What is the band gap of Hg₂GeSe₄? It is 1.17 eV.

For Hg0.316Cd0.684Se, E_g = 1.03 eV.